The band gap in La₂NiO₄ amounts to about 4.0 eV.

Potassium triniobate (KNb₃O₈) (E_g = 3.7 eV) is a wide-gap material.

Sr₂ZnGe₂O₇ possesses a band gap of 4.31 eV.

The band gap in KSr₄B₃O₉ amounts to approximately 3.91 eV.

Dimagnesium silicate exhibits a band gap of 8.7 eV.

KTaO₃ (perovskite) is a wide-gap material with a band gap of 3.57 eV.